| Material | E_g (eV) |
|---|---|
| Ag2GeS3 | 1.98 |
| nickel disulfide (NiS2) | 0.27 |
| Ni3Sn2S2 | 0 |
| ScCuS2 | 2.05 |